Y2O3
Band-gap energy: 5.6 eV

YPO4
Band-gap energy: 8.1 eV

Bi0.5Y0.5VO4
Band-gap energy: 2.7 eV

Y3Ru4Ge13
Band-gap energy: 0 eV